Values from experiment

Q: What unit cell has been measured for InCuSe (F-43m)?
A: a = 5.789 Å, 16.16 Å³ per atom.

Task: give the experimental result for LuI3 (R-3, powder).
Answer: unit cell c = 20.71 Å

Q: What unit cell has been measured for NiSbS (P213)?
A: a = 5.91 Å, 17.20 Å³ per atom.

Task: give the experimental result for BaLi2Ge (Pmmn).
Answer: unit cell c = 6.304 Å

Task: give the experimental result for AgGaSe2 (I-42d).
Answer: unit cell a = 5.97 Å, c = 10.88 Å

Q: What unit cell has been measured for La5As2S9Cl3 (Pbcm, orthorhombic, La5Sb2S9Cl3 type, 296 K)?
A: a = 7.047 Å, b = 7.115 Å, c = 37.114 Å.

Task: give the experimental result for NiH (Fm-3m, powder, 100 K).
Answer: unit cell a = 3.732 Å

Q: What unit cell has been measured for Mg4As6Rh7 (Im-3m)?
A: a = 8.066 Å, 15.43 Å³ per atom.

Q: What unit cell has been measured for Zn2CdTe3 (F-43m)?
A: a = 6.232 Å.

Task: give the experimental result for CuIn0.79Zn0.21Se2 (I-42d, nanostructure).
Answer: unit cell a = 5.777 Å, c = 11.523 Å

Task: give the experimental result for Mn2.8Ni0.2In (P-43m, cubic gamma-brass structure, 300 K).
Answer: unit cell a = 9.386 Å

Task: give the experimental result for Bi4Pb7Se13 (C2/m, 300 K).
Answer: unit cell a = 13.991 Å, b = 4.262 Å, c = 23.432 Å

Q: What unit cell has been measured for C15H23NO5 (P1, 120 K)?
A: 8.69 Å³ per atom.

Task: give the experimental result for Yb2Mn2O7 (Fd-3m, powder).
Answer: unit cell a = 9.83 Å

Task: give the experimental result for HfAl1.28Zn1.72 (Pm-3m).
Answer: unit cell a = 4.04 Å

Q: What unit cell has been measured for RbCdZrF7 (Cmcm)?
A: b = 11.054 Å.